The band gap of MnPS3 is 3.0 eV. The band gap of ErMnO3 (1.6 eV) is narrower than that of Li2MnSnSe4 (2.03 eV). Mn2P is metallic, so its band gap is 0 eV.